Band gap
- LuBi: 0 eV
- BiOF: 3.6 eV
- SrBi2Nb2O9: 3.43 eV
- LaBi2ClO4: 2.79 eV